CeSbSe2O exhibits a bandgap of approximately 0.6 eV.

The valence and conduction bands of Cs4HgSe4HO0.5 are separated by around 1.7 eV.

The bandgap of FeNb4Se8 is 0 eV, as it is metallic.

For TlDyP2Se6, the bandgap is around 2.03 eV.

What is the bandgap of Cu2MnSnSe4? It is about 0.88 eV.

Cs6Sn2Se4(PSe5)2 is known to have a bandgap of 2.09 eV.

The bandgap in SnS1.7Se0.3 amounts to around 1.87 eV.

The valence and conduction bands of CdGa2S2Se2 are separated by 2.67 eV.

Pb2GeSe4 exhibits a bandgap of 1.42 eV.

For CsNi2Se2, the bandgap is zero.